H3C2S2 (P21/c, 293 K) by measurement -> unit cell 13.47 Å³ per atom
V2Zn4O9 (P21) by measurement -> unit cell 12.17 Å³ per atom